Table 9. Energy gap of some solids
Material	Eg (eV)
Cu4SnS4	0.92
CdSnSBr2	2.72
CuGaSnSe4	1.42
BaSn2S5	2.35
SnS1.2Se0.8	1.71
Tl2SnHgSe4	1.26